What is the bandgap of MgBi₂O₆? It is 1.8 eV. Eg(bismuth tellurochloride (BiTeCl)) = 0.7 eV. Bi₄B₂O₉ is a wide-gap material. Its bandgap is around 3.02 eV. For Bi₂Pt, the bandgap is zero. Si₃(BiO₃)₄'s bandgap is 4.35 eV. With a bandgap of approximately 3.25 eV, bismuth silicon oxide is a wide-gap material. Bi₂Te₂Se has a bandgap of 0.3 eV. Bi₄O₇ is a semiconductor. Its bandgap is 1.82 eV. Bi2Te1.5S1.5 is known to have a bandgap of around 0.2 eV. It takes approximately 0.24 eV to lift an electron across the bandgap of Ge₃Bi₂Te₆.